How wide is the band gap in In2Cu0.9AgTe4? It's about 0.89 eV. With a band gap of 3.61 eV, CuBS2 is a wide-gap material. Cesium copper tribromide has a wider band gap (1.8 eV) than Cu2GeS1.2Se1.8 (1.26 eV).